Ba₂La₂Zn(WO₆)₂ is a wide-gap material with a forbidden gap of around 3.75 eV. La₃In has no forbidden gap: it is a metal.